| Material | $E_g$ (eV) |
|---|---|
| Ba3GeS5 | 3.0 |
| BaFe2S3 | 0.16 |